Reported measurements

composition, source, ordered moment [μB]
"NaFe0.56Cu0.44As (Ibam, orthorhombic Fe/Cu stripe-ordered NaFeAs derivative, for Fe, 4 K)", measured, 1.1
"Sr2Fe3Se2O3 (Pbam, powder, for Fe, 2 K)", measured, 3.3
"NpAl2 (Fd-3m, polycrystal, for Np)", measured, 1.5
"BaMn2O3 (C2/m, powder, monoclinic low-temperature antiferromagnetic phase, for Mn)", measured, 4.7
"Rh2CoSb (I4/mmm, tetragonal D022 Heusler, for Co, 10 K)", measured, 2.2
"LaMnGe (P4/nmm, powder, for Mn, 280 K)", measured, 2.4
"RbVI3 (P63cm, for V)", measured, 1.4
"EuFe2As2 (Fmmm, ThCr2Si2-type, orthorhombic, for Eu, 2 K)", measured, 6.9
"Nd2(Zn2Ge)3 (P-62m, at 1.5 K, by neutron diffraction, for Nd)", measured, 2.2
"FeMo2S4 (Cc, at a low temperature, by neutron diffraction, on a powder, for Fe)", measured, 3.2
"Sc(Al2Fe)4 (I4/mmm, for Fe, 8 K)", measured, 1.2
"NdCo2Si2 (I4/mmm, powder, for Nd, 4.2 K)", measured, 3.4